Energy gap
- Cu2ZnSn0.5Si0.5S4: 1.7 eV
- Cu2PbSiS4: 1.69 eV